Take the energy gap of HfSe₃ to be 1.02 eV.

It takes approximately 0.1 eV to lift an electron across the energy gap of Hf0.3Ti0.7Se2.

HfV₂ has no energy gap: it is a metal.

How wide is the energy gap in PbHfO₃? It's about 3.4 eV.

HfOs₂ is a metallic conductor, and has no energy gap.

E_g(HfS0.8Se1.2) = 1.54 eV.